Gap
- Ga0.25Al0.75As: 2.0 eV
- Ag₃AsS₃: 2.0 eV
- AgHgAsS₃: 1.9 eV
- Ca₅As₂(NH)₂: 2.01 eV
- RhAsSb: 0.4 eV
- RbFe₂As₂: 0 eV